Measured properties

Researchers measured TbCuSb2 (P4/nmm, at 1.4 K, by neutron diffraction, on a powder, for Tb) and found that its ordered moment is 7.8 μB. Researchers measured Sr3NiIrO6 (R-3c, powder, rhombohedral chain structure (K4CdCl6-type), for Ir, 2 K) and found that its ordered moment is 0.5 μB. Researchers measured NaMnSb (P4/nmm, powder, for Mn, 24 K) and found that its ordered moment is 4.08 μB. Researchers measured UGa5Ni (P4/mmm, for U, 4 K) and found that its ordered moment is 0.87 μB. Researchers measured Ba4O10Ru3 (Cmce, roughly, the largest, on the Ru at the trimers' ends, for Ru) and found that its ordered moment is 1 μB. Researchers measured Mn3IrGe (P213, powder, for Mn) and found that its ordered moment is 3.39 μB. Researchers measured HoVO3 (Pnma, for V, 6 K) and found that its ordered moment is 1.42 μB. When CrO6OsSr2 (R-3, give or take 0.3, at 2 K, by neutron diffraction, on a powder, for Os) is measured, the ordered moment is 0.73 μB. When Cr0.878Fe0.122 (Im-3m, for Cr, 4.2 K) is measured, the ordered moment is 0.37 μB. When PrFe2Ge2 (I4/mmm, polycrystal, for Pr) is measured, the ordered moment is 2.75 μB. When NdGa3Cu (I4mm, for Nd, 0.3 K) is measured, the ordered moment is 2.33 μB. When MnPt3 (Pm-3m, powder, for Pt, 77 K) is measured, the ordered moment is 0.17 μB.